Band gap
- SnS2: 2.2 eV
- Co3Sn2S2: 0 eV
- LiLa3SnS7: 2.4 eV
- In3Sn: 0 eV
- Tl4SnSe4: 1.5 eV
- MgSn(OH)6: 4.09 eV
- Ti6Sn5: 0 eV
- Cu2BaSnS4: 1.95 eV
- C16H22Br6F2N2Sn: 2.58 eV
- ZnSnSb2: 0.4 eV